Experimental results

Researchers measured CsTmCdTe3 (Cmcm, 293 K) and found that its unit cell is a = 4.457 Å, b = 16.824 Å, c = 11.696 Å, 36.54 Å³ per atom.
When Ti2Mn0.83Ir3.17B3 (Pbam) is measured, the unit cell is a = 8.639 Å, b = 15.004 Å, c = 3.228 Å.
When BaMn2P2 (I4/mmm) is measured, the unit cell is a = 4.037 Å, c = 13.061 Å.
When Rb2Se (Fm-3m) is measured, the unit cell is a = 8.019 Å, 42.97 Å³ per atom.
When CaNi4B (P6/mmm) is measured, the unit cell is a = 5.066 Å, c = 6.844 Å, 12.68 Å³ per atom.
When C10H8Br2Fe (P21, 100 K) is measured, the unit cell is 11.53 Å³ per atom.
Researchers measured CsNiC3S3N3 (P21/c, 15 K) and found that its unit cell is 20.51 Å³ per atom.
When Cs3Ti2Br9 (P63/mmc, 296 K) is measured, the unit cell is a = 7.656 Å, c = 18.958 Å.